Reported measurements

As measured, TiSnO3 (R-3, powder, diffuse reflectance) is found to have a band gap of 1.82 eV.